How wide is the band gap in CsCuPSe3? It's 2.44 eV. What is the band gap of CsNi2Se2? It has none, as it is a metal. With a band gap of about 1.65 eV, CsHgSbSe3 is a semiconductor. Cs2Sn2Br3I3 has a 1.56 eV band gap. The valence and conduction bands of CsCdAuS2 are separated by 3.06 eV. Take the band gap of CsTaN2 to be 2.2 eV. For Cs2HgSe2(H2O)2, the band gap is around 2.4 eV. Consider CsGeB3O7, which has a band gap of 5.76 eV. Cs2SnI2Cl2 is a semiconductor with a band gap of around 2.62 eV. CsSnBr2Cl is a semiconductor whose band gap is 2.1 eV.